Reported measurements

Q: What elastic constant C66 has been measured for BaTiO3 (P4mm)?
A: 134 GPa.